What is the energy gap of LuSi? It has none, as it is a metal. LaSi is metallic, so its energy gap is 0 eV. The valence and conduction bands of Y₄Si₃S₁₂ are separated by about 2.5 eV. Cu₆Si₆O₂₄H₁₂ is known to have an energy gap of 3.8 eV.